How wide is the bandgap in Cu2.03Zn1.04Ge0.66Si0.31Se4? It's 1.47 eV.

Sr2ZnCu2(SeO)2's bandgap is 2.16 eV.

The bandgap of CeMgZn2 is 0 eV, as it is metallic.

Na2ZnSe2 exhibits a bandgap of 2.9 eV.

With a bandgap of 1.27 eV, Cu2ZnSnS1.84Se2.16 is a semiconductor.

Be0.6Zn0.4O has a 5.01 eV bandgap.

Lithium zinc arsenide (LiZnAs) is characterized by a bandgap of about 1.51 eV.

ZnBi12O20 exhibits a bandgap of about 2.69 eV.

The valence and conduction bands of zinc selenogallate (ZnGa2Se4) are separated by approximately 2.2 eV.

The conduction band of zinc difluoride lies 7.0 eV above its valence band.